Gap
- Zn0.9Ge0.9Ga0.2N2: 3.05 eV
- cadmium selenogallate (CdGa2Se4): 2.43 eV
- CuGa0.95In0.05Se2: 1.65 eV
- Ca2GeGa2S6O: 3.15 eV
- In0.8Ga1.2HgSe4: 1.89 eV
- UIrGa: 0 eV